Reported measurements

According to lab measurements, Nb3TlVCl11 (Pnma, 293 K) has a unit cell of a = 12.7 Å, b = 6.8 Å, c = 17.14 Å, 23.1 Å³ per atom.
In the laboratory, Hf3Co(CuS4)2 (Fd-3m) shows a unit cell of a = 10.32 Å.
In the laboratory, NiH7C3NO7 (P212121, 293 K) shows a unit cell of a = 7.62 Å, b = 7.78 Å, c = 12.73 Å, 9.9 Å³ per atom.
In the laboratory, CsMnF3 (P63/mmc, 6-layer polytype) shows a unit cell of a = 6.21 Å, c = 15.07 Å.
In the laboratory, K2Co3H6S3O16 (Cmc21, 173 K) shows a unit cell of a = 17.86 Å, b = 7.55 Å, c = 9.75 Å, 11.0 Å³ per atom.
According to lab measurements, Al2O3 (R-3c, 298 K) has a unit cell of a = 4.76 Å, c = 12.99 Å, 8.5 Å³ per atom.
In the laboratory, NdH12S2NO12 (P21/c, 291 K) shows a unit cell of 9.8 Å³ per atom.
According to lab measurements, SrAlSi (P6/mmm) has a unit cell of a = 4.25 Å.
According to lab measurements, ZnSc2Se4 (Fd-3m, powder) has a unit cell of a = 10.94 Å.
In the laboratory, TeO3 (R-3c) shows a unit cell of a = 4.91 Å, c = 13.06 Å, 11.4 Å³ per atom.
According to lab measurements, PH3O4 (P21/c, 295 K) has a unit cell of 9.5 Å³ per atom.
According to lab measurements, C6H12O3NCl (P21, 90 K) has a unit cell of 8.8 Å³ per atom.
According to lab measurements, CrGeTe3 (R-3, polycrystal) has a unit cell of a = 6.82 Å, c = 20.53 Å.
According to lab measurements, YTaO4 (P2/c, powder) has a unit cell of b = 5.45 Å.
According to lab measurements, C9H10O3 (P21, 122 K) has a unit cell of 9.5 Å³ per atom.
In the laboratory, TiTlCuTe3 (P21/m, 115 K) shows a unit cell of a = 8.41 Å, b = 3.96 Å, c = 10.26 Å.
In the laboratory, C8H7NO3 (Pc, 293 K) shows a unit cell of 9.7 Å³ per atom.
According to lab measurements, CuGa0.824In0.176Se2 (I-42d, 293 K) has a unit cell of a = 5.65 Å, c = 11.15 Å.
According to lab measurements, Ti(FeGe)6 (P6/mmm, powder) has a unit cell of a = 5.03 Å, c = 8.03 Å.
According to lab measurements, Mn3As2 (C2/c, powder, monoclinic, canted magnetic phase, 3 K) has a unit cell of a = 13.09 Å, b = 3.66 Å, c = 17.83 Å.
In the laboratory, CsMnC3S3N3 (P21/c, 20 K) shows a unit cell of 21.6 Å³ per atom.
In the laboratory, Cs2NaDyCl6 (Fm-3m, powder) shows a unit cell of a = 10.74 Å.
In the laboratory, Fe3Se4 (C2/m, powder) shows a unit cell of c = 6.2 Å.
In the laboratory, AgSbO3 (R-3, powder) shows a unit cell of a = 5.33 Å.
According to lab measurements, Zr5In4Rh2 (Pbam) has a unit cell of a = 7.58 Å, b = 17.4 Å, c = 3.37 Å, 20.2 Å³ per atom.
In the laboratory, Tm1.017Mn0.983O3 (P63cm) shows a unit cell of a = 6.08 Å, c = 11.39 Å.
According to lab measurements, Ti0.93Nb0.094Al0.976 (P4/mmm) has a unit cell of c = 4.06 Å.
According to lab measurements, Eu0.54Co4Sb12 (Im-3) has a unit cell of a = 9.09 Å.
According to lab measurements, ErB3Mo (P21/m) has a unit cell of 11.3 Å³ per atom.
According to lab measurements, Sr2CaMoO6 (P21/c, powder, 295 K) has a unit cell of a = 5.76 Å.
According to lab measurements, SrLi3MnN3 (R-3) has a unit cell of a = 5.86 Å, c = 19.09 Å, 11.8 Å³ per atom.
According to lab measurements, GdZnAsO (P4/nmm, powder) has a unit cell of a = 3.98 Å, c = 8.89 Å.